Reported measurements

[experimental] CdTe (F-43m, film): Hydrostatic pressure coefficient of the indium DX level in In-doped CdTe relative to the conduction band edge (negative means the level falls towards and below the edge as pressure rises): value = -10 meV/kbar
[experimental] AlSb (F-43m): Slope with hydrostatic pressure, at about 60 kbar, of the binding energy of the dilute Se donor in AlSb (Se normally on the Sb site, not Al), followed through its infrared lines; negative means the level moves closer to the conduction band under compression: value = -0.2 meV/kbar